| Compound | E_g (eV) |
|---|---|
| Zn0.9Ga0.1N0.1O0.9 | 2.82 |
| ZnV₂O₆ | 2.09 |
| ZnTm₂S₄ | 3.6 |
| Zn₄B₆O₁₃ | 5.8 |
| ZnMoO₄ | 3.22 |
| K₁₀Zn₄Ge₄S₁₇ | 3.34 |
| ZnIn₂Se₄ | 1.82 |
| RbZnAgS₂ | 2.05 |
| Zn0.83Cd0.17Se | 2.49 |
| ZnAs₂ | 0.92 |